Laboratory data

When GdIr2B2 (Fddd) is measured, the unit cell is a = 5.83 Å, b = 9.28 Å, c = 10.77 Å. Researchers measured VN (Fm-3m) and found that its unit cell is a = 4.12 Å, 8.8 Å³ per atom. When BaCa6P4O17 (C2/m, 294 K) is measured, the unit cell is 13.1 Å³ per atom. When La0.7Li0.3Ti0.6Al0.4O3 (R-3c, rhombohedral perovskite, hexagonal setting, 300 K) is measured, the unit cell is a = 5.45 Å, c = 13.34 Å. When Ba2TaO3N (I4/mmm) is measured, the unit cell is a = 4.12 Å, c = 13.38 Å. When Si(Bi3O5)4 (I23) is measured, the unit cell is a = 10.1 Å. Researchers measured CaLu2S4 (Pnma) and found that its unit cell is a = 12.77 Å, b = 3.83 Å, c = 12.96 Å, 22.6 Å³ per atom. Researchers measured BaYbCo4O7 (Pna21) and found that its unit cell is a = 10.89 Å, b = 6.25 Å, c = 10.19 Å, 13.3 Å³ per atom. When PbZr0.525Ti0.475O3 (P4mm) is measured, the unit cell is a = 4.04 Å, c = 4.14 Å. Researchers measured Y(Fe2Si)2 (P42/mnm, polycrystal, 100 K) and found that its unit cell is a = 7.18 Å, c = 3.78 Å. Researchers measured CsCd4As3 (P4/mmm, 200 K) and found that its unit cell is a = 4.5 Å, c = 10.79 Å, 27.3 Å³ per atom. When Fe1.992P0.0046O3 (R-3c) is measured, the unit cell is a = 5.03 Å, c = 13.75 Å. When Gd2CI (P63/mmc) is measured, the unit cell is c = 14.79 Å. When La3AuSiS7 (P63, 100 K) is measured, the unit cell is a = 10.38 Å, c = 5.83 Å. When Lu4CdIr (F-43m, powder) is measured, the unit cell is a = 13.3 Å. When CaFe(SiO3)2 (C2/c, 298 K) is measured, the unit cell is a = 9.85 Å, b = 9.03 Å, c = 5.25 Å. Researchers measured CsPrMo2O8 (Pccm) and found that its unit cell is a = 5.14 Å, b = 9.56 Å, c = 8.26 Å, 16.9 Å³ per atom. When BiTeCl (P63mc, powder, hexagonal layered BiTeCl) is measured, the unit cell is c = 12.39 Å. When NaC3O6NH8S (P21/c, 298 K) is measured, the unit cell is 9.4 Å³ per atom. When (NH4)3TaO8 (I-42m, powder) is measured, the unit cell is a = 7.04 Å. When LaTaO4 (P21/c, ceramic, monoclinic P21/c, 303 K) is measured, the unit cell is a = 7.63 Å, b = 5.58 Å, c = 7.82 Å. Researchers measured Ba2CoWO6 (Fm-3m) and found that its unit cell is a = 8.1 Å, 13.3 Å³ per atom. When Ba2CdSe3 (Pnma) is measured, the unit cell is a = 9.22 Å, b = 4.48 Å, c = 17.87 Å. When Ca4LaB3O10 (Cm) is measured, the unit cell is a = 8.17 Å, b = 16.08 Å, c = 3.63 Å.